Values from experiment

[lab-measured] C9H7Br2NO2 (Cc, 213 K): unit cell = 11.96 Å³ per atom
[lab-measured] Hf4.76V0.24Ge3 (P63/mcm): unit cell = a = 7.934 Å, c = 5.509 Å
[lab-measured] RbPrS2 (R-3m, 293 K): unit cell = a = 4.221 Å, c = 22.897 Å, 29.44 Å³ per atom
[lab-measured] PbS0.28Se0.72 (Fm-3m): unit cell = a = 6.071 Å
[lab-measured] V0.6Nb1.4SC (P63/mmc, 293 K): unit cell = a = 3.26 Å, c = 11.35 Å
[lab-measured] Tl6SI4 (P4/mnc, 293 K): unit cell = a = 9.176 Å, c = 9.588 Å, 36.69 Å³ per atom
[lab-measured] Li2U2Cr3O23 (P21/c, 296 K): unit cell = 16.26 Å³ per atom
[lab-measured] EuAu4Cd2 (I4/mmm): unit cell = c = 5.532 Å
[lab-measured] C5H6O2N2Br2 (Pnma, 291 K): unit cell = a = 7.975 Å, b = 7.92 Å, c = 13.315 Å, 12.37 Å³ per atom
[lab-measured] Cs2NaLaBr6 (P4/nbm): unit cell = a = 11.52 Å
[lab-measured] Bi2O3 (I23): unit cell = a = 10.08 Å, 17.07 Å³ per atom
[lab-measured] NiCl2C8H8N4 (I4122, powder, tetragonal diamond-like coordination network, 20 K): unit cell = a = 7.343 Å, c = 19.484 Å
[lab-measured] Nb2FeC (P63/mmc, powder, 211 MAX phase, hexagonal): unit cell = a = 3.13 Å, c = 13.742 Å
[lab-measured] BaHf0.45Zr0.55S3 (Pnma): unit cell = a = 7.053 Å, b = 9.924 Å, c = 7.017 Å
[lab-measured] Ca1.9Sr0.1RuO4 (Pbca, 10 K): unit cell = a = 5.421 Å, b = 5.48 Å, c = 11.94 Å
[lab-measured] H20C3N4O10 (Fmm2): unit cell = a = 7.192 Å, b = 15.891 Å, c = 10.491 Å, 8.10 Å³ per atom